[experimental] HfS2 (P-3m1, 295 K): Linear pressure coefficient of the A1g Raman mode (340.2 cm-1 at zero pressure) of bulk 1T-HfS2, hydrostatic pressure up to 10 GPa at room temperature (positive = stiffens): value = 4.71 cm-1/GPa
[experimental] HoMnO3 (P63cm, powder, hexagonal, 298 K): E1 mode near 313 cm-1: value = 3.2 cm-1/GPa
[experimental] Bi2Te3 (R-3m, alpha, rhombohedral tetradymite, 300 K): A1g(1), at room pressure: value = 3.71 cm-1/GPa
[experimental] CdAl2S4 (I-4, 295 K): Linear pressure coefficient dω/dP at zero pressure (quadratic fit) of the E(TO) Raman mode at 89.8 cm-1; positive means it stiffens under hydrostatic compression: value = 0.38 cm-1/GPa
[experimental] GdMnO3 (Pnma, powder, orthorhombic perovskite, 300 K): B2g mode at 473 cm-1, 0-20 GPa: value = 2.4 cm-1/GPa
[experimental] HfS2 (P-3m1, 295 K): Linear pressure coefficient of the Raman peak assigned to the A2u(LO) mode (325.5 cm-1 at zero pressure) under hydrostatic compression of the low-pressure 1T phase; positive means the mode stiffens: value = 2.63 cm-1/GPa
[experimental] MgTiO3 (R-3, 295 K): Pressure slope of the Eg Ti-O stretching Raman mode near 641 cm-1, from spectra up to 27 GPa; positive means the frequency rises on compression: value = 4.88 cm-1/GPa
[experimental] GaN (P63mc, film, 77 K): Rise of the E2(high) phonon frequency per GPa of compressive biaxial stress in the (0001) plane, fitted over 0.12 to 0.81 GPa at 77 K (tension would lower it); uncertainty 0.3 cm-1/GPa: value = 2.9 cm-1/GPa